DyMg2Cu9 (P63/mmc, a mean over directions, from the magnetic susceptibility, on a single crystal) | experimental | effective paramagnetic moment 10.9 μB
Ce2PdGa12 (P4/nbm, in the basal plane, fitted above 100 K, from a Curie–Weiss fit, on a single crystal) | experimental | effective paramagnetic moment 2.54 μB